EuC4O4 is known to have a band gap of 2.64 eV. Ga0.999Eu0.001N is characterized by a band gap of 3.39 eV.